| Compound | Bandgap (eV) |
|---|---|
| NpRh₃ | 0 |
| RhSe₃ | 0.7 |
| RhBe₂ | 0 |
| GdRh₂Si₂ | 0 |
| rhodium diarsenide | 1.15 |
| PrB₂Rh₂C | 0 |